Laboratory data

| composition | unit cell, experimental |
|---|---|
| CuP2H8CN2O5 (C2/c, 100 K) | 9.81 Å³ per atom |
| Cd(SbO3)2 (P-31m, powder) | a = 5.237 Å, c = 4.799 Å |